BMo2 (I4/mcm, powder): Decrease of the lattice constant c of Mo2B (4.733 A at ambient pressure) on compression to about 40 GPa at room temperature, under nominally hydrostatic pressure and not biaxial strain; positive means a contraction by measurement -> value 0.163 A
VSe2 (P-3m1, powder, 295 K): Lattice constant a of 1T-VSe2 at a hydrostatic pressure of 0.2 GPa, room temperature (lowest-pressure point of the compression run) by measurement -> value 3.35 A
FePt (P4/mmm, polycrystal, 295 K): Lattice constant a of L10 FePt (four-atom fcc-like cell, sqrt(2) times the primitive a) under a pressure of 11.8 GPa at room temperature, down from 3.8563 A at 0.1 GPa by measurement -> value 3.79 A
SiO2 (P3221): Distance between Si atoms of corner-sharing tetrahedra in alpha-quartz under 61.4 kbar of hydrostatic compression; it shrinks nearly linearly from 3.0585 A at 1 atm by measurement -> value 2.9575 A
LaVO3 (Pnma, film, 295 K): Length of the Pbnm a axis, inclined about 45° to the film plane, under about -0.5% (compressive) biaxial strain in a pseudocubic (001) plane that is Pbnm (110); 5.555 Å in the unstrained bulk by measurement -> value 5.554 A
K2PdBr4 (P4/mmm, 290 K): Mean Pd–halogen bond length over the shared Br/Cl site in K2PdBr1.43Cl2.57 (64% of Br replaced by Cl), shorter than the 2.444 Å of pure K2PdBr4 by measurement -> value 2.375 A
B13N2 (R-3m, powder, 295 K): Hexagonal lattice constant c under 29.4 GPa of quasi-hydrostatic pressure at room temperature, down from 12.2537 A at zero pressure by measurement -> value 11.748 A
NiO (Fm-3m, nanostructure): Distance from Fe to its nearest cation neighbours (second shell) in NiO with 10% of the Ni replaced by Fe (absolute length, +/- 0.011 A; longer than the 2.954 A Ni-Ni distance of rock-salt NiO) by measurement -> value 3.015 A
TaSe2 (P63/mmc, 40 K): In-plane lattice constant a of 2H-TaSe2 at 40 K under 0.3 GPa of hydrostatic pressure (low-pressure reference point of a compression run) by measurement -> value 3.4244 A
RuO2 (P42/mnm, powder): Mn-Ru distance between edge-sharing octahedra (along c) in rutile RuO2 with 41% of the Ru replaced by Mn; the matching Ru-Ru distance in undoped RuO2 is 3.102 A in the same work by measurement -> value 2.99 A
RbAlF4 (P4/mbm, powder): Lattice constant c (layer spacing) of the orthorhombic Pmmn phase of RbAlF4 at very low temperature, far below the 282 K transition by measurement -> value 6.2396 A
YBi2ClO4 (P4/mmm, powder): Bi-O bond length in Bi2Y0.8Cd0.2O4Cl, where Cd replaces 20% of the Y (not Bi); barely longer than the 2.2236 A of undoped Bi2YO4Cl by measurement -> value 2.2251 A
ZrCoH3 (Cmcm, powder): Zr-D distance for deuterium on the minority 8e interstitial site in Ni-free ZrCoD3, the reference for the ZrCo1-xNixD3 series; it lengthens as Ni replaces Co by measurement -> value 1.937 A
Hf(MnSn)6 (P6/mmm, powder, 300 K): Lattice constant c of the chemical cell (the value itself, not a change) at 300 K in the collinear antiferromagnetic state, with Mn planes stacked + + - - along c by measurement -> value 8.977 A
AlF3 (R-3c, powder, 295 K): Hexagonal lattice constant c when compressed to 30.3 GPa (12.4456 Å at zero pressure) by measurement -> value 12.211 A
TaB2 (P6/mmm, polycrystal): Lattice constant c of strongly boron-deficient TaB2 (boron vacancies; coexisting with Ta3B4), against 3.286 A for a boron-rich sample of about TaB2.03: boron deficiency shortens c by about 1.9%. The microprobe gave TaB1.29, which probably overstates the vacancy content by measurement -> value 3.224 A
ZnS (F-43m, film): Se-Zn nearest-neighbour bond length (±0.01 Å) with all the S in ZnS replaced by Se, the pure ZnSe end of the alloy series by measurement -> value 2.45 A
SnO2 (P42/mnm, film): Out-of-plane (002) spacing, c/2, under about 0.4% biaxial compression in the (001) plane (d110 = 3.336 A); unstrained bulk has d002 = 1.593 A and d110 = 3.350 A by measurement -> value 1.598 A
Ba5Nb4O15 (P-3m1, powder): Lattice constant a with a nominal 0.5 mol% Zr substituted for Nb; slightly larger than the 5.7942 A of the undoped sample made the same way by measurement -> value 5.7959 A
Se (R-3m, powder, 295 K): Lattice constant a (hexagonal axes) of beta-Po-type Se at a pressure of 110 GPa by measurement -> value 3.8411 A
NaAlSi (P4/nmm, powder, 295 K): Lattice constant a under 5.2 GPa of hydrostatic pressure (compression on all axes, not biaxial strain), down from 4.16 Å at 0.25 GPa by measurement -> value 4.05 A
Au (Fm-3m, 295 K): Cubic lattice constant of fcc gold compressed to a quasi-hydrostatic pressure of 30.4 GPa (ruby gauge, helium medium, room temperature), down from 4.078 Å at 0.2 GPa by measurement -> value 3.91 A
B (R-3m, 293 K): Hexagonal lattice constant c of alpha-boron under a quasi-hydrostatic pressure of 59 GPa at 293 K, down from 12.5658 A at ambient pressure by measurement -> value 11.797 A
CaF2 (Fm-3m): Er-Ca second-shell distance in bulk Er-doped CaF2, where Er3+ on Ca sites clusters with interstitial F (8 Ca neighbours; Er amount not stated) by measurement -> value 3.93 A
FeCo (Pm-3m, powder): Cubic lattice parameter of B2-ordered Co2FeAl (CoFe with half of the Fe replaced by Al), quoted for the doubled Heusler-type cell, so it is twice the edge of the CsCl-type cell by measurement -> value 5.72 A
Sm2MnNiO6 (P21/c, powder, (P21/n setting, 300 K): Lattice constant b (P21/n setting) at 300 K with 11.8% Ni/Mn antisite disorder (Ni on Mn sites paired with Mn on Ni sites); below the 5.52169 A of a sample with 3.8% by measurement -> value 5.5137 A
Bi2TeSe2 (R-3m, powder): lattice constant c (hexagonal axes) of the R-3m phase compressed to 5.5 GPa (29.1356 A at 0.4 GPa) by measurement -> value 27.901 A
HfN (Fm-3m, film): Mean out-of-plane lattice constant, along [001], of a (001) HfN/ScN superlattice of nominally 6 nm HfN and 6 nm ScN (measured period 11.3 nm, about 25 planes of each); the source gives 4.52 A for separate HfN and ScN films too, so layering leaves it unchanged by measurement -> value 4.52 A
CdO (Fm-3m, powder, 295 K): Nearest-neighbour Cd-O distance in CdO with 40% of the Cd replaced by Ca, at room temperature (2.347 A in pure CdO) by measurement -> value 2.354 A
YVO4 (I41/amd): Lattice constant a of scheelite-type YVO4 (I41/a) at zero pressure; the zircon type (I41/amd) has a = 7.1224 A and c = 6.2913 A by measurement -> value 5.032 A
Sn4Au (Ccce): Measured lattice constant c (the long stacking axis, which is b in Ccce) of AuSn4 described in the Aea2 structure (space group 41); the value itself, not a change from Ccce by measurement -> value 11.707 A
Ag2Te (P21/c, powder): Lattice constant a of the P21/c cell (beta 123.79 degrees) under 1.2 GPa of hydrostatic compression by measurement -> value 8.115 A